{"formula": "Sr2Nb2O7 (Pna21)", "source": "lab-measured", "unit cell": "a = 26.647 Å, b = 7.936 Å, c = 5.705 Å, 13.71 Å³ per atom"}